For C₂ReW, the band gap is zero.

Consider Zn₃WN₄, which has a band gap of approximately 4.0 eV.

Going from Bi₄MoWO₁₂ to NaBi(WO₄)₂, the band gap rises from 2.59 eV to 3.47 eV.

E_g(Ba₂La₂Zn(WO₆)₂) = 3.75 eV.

How wide is the band gap in ScV0.2P0.8O4? It's 4.18 eV.

The accepted value for the band gap of thallium vanadium sulfide (Tl₃VS₄) is about 1.8 eV.

V₁₁Ge₈ is metallic, so its band gap is 0 eV.

What is the band gap of trivanadium pentoxide (V₃O₅)? It is around 0.62 eV.

Chromium vanadate is a semiconductor. Its band gap is 2.6 eV.